It takes 2.3 eV to lift an electron across the band gap of Cu2Ga2.4ZnS5.6. Cs3ZnI5 exhibits a band gap of 4.33 eV. The conduction band of LaZn3P3 lies approximately 0.4 eV above its valence band. Cu1.95Zn1.1Sn0.96Se4 has a 1.01 eV band gap. Na2Zn2S3 is a wide-gap material with a band gap of approximately 3.6 eV. What is the band gap of zinc manganese oxide (ZnMn2O4)? It is about 1.7 eV. Sr2Ni0.4Zn0.6TeO6 is a wide-gap material whose band gap is approximately 3.86 eV. For SrZn2P2, the band gap is 1.7 eV. The band gap of BaZnBi2 is 0 eV, as it is metallic. MgZn is a metal, with no band gap.